Table 9. Band gap of some solids
Material	E_g (eV)
SrTiN₂	1.63
VN0.80	0
LiMgN	3.3
MgSiN₂	5.6
ZnCN₂	4.32
InN	0.7